Some typical values of the band-gap energy are 1.75 eV for RbHgSbSe3, 4.9 eV for RbSc(SeO3)2, 2.63 eV for CsZnErSe3, 1.42 eV for GeS0.63Se0.37, 2.2 eV for Li2CdSnSe4 and 2.49 eV for Cs2CdGe3Se8.